MoSe2 is a semiconductor. Its bandgap is 1.1 eV. SiMo3 is metallic, so its bandgap is 0 eV.